Ga0.832In0.168As0.134Sb0.866's gap is approximately 0.56 eV. RhAsSb has a gap of around 0.4 eV. UAsS has a gap of 0 eV. It is a metal. For Cu3AsS4, the gap is around 1.24 eV. AsRh is metallic, so its gap is 0 eV. Ag3AsS3's gap is 2.0 eV. E_g(Cu3AsSe4 (I-42m)) = 0.88 eV. ZnSnAs2 is known to have a gap of 0.7 eV. AsPd5 is a metal, with no gap. Eu(ZnAs)2 has a gap of about 1.12 eV.